The band gap is 3.0 eV in BaCuSeF, against 1.94 eV in BaHf0.54Zr0.46S3. BaTa2O6 is a wide-gap material with a band gap of about 4.1 eV. Ba2Sb2O2S3 exhibits a band gap of approximately 2.78 eV.